Table 1. Gap of some solids
Material	$E_g$ (eV)
KZrCuS3	1.4
KEuGeS4	1.71
SnS0.8Se1.2	1.53
Ce4Si3S12	2.38